Reported measurements

PbTe (Fm-3m, a transverse optical mode, at 300 K) | experimental | highest zone-centre phonon 31.7 cm⁻¹
CuHClO (P21/c, powder, 295 K) | experimental | highest zone-centre phonon 3388 cm⁻¹
Al4Bi2O9 (Pbam, powder) | experimental | highest zone-centre phonon 922 cm⁻¹
PbSO3 (Pnma, powder) | experimental | highest zone-centre phonon 965 cm⁻¹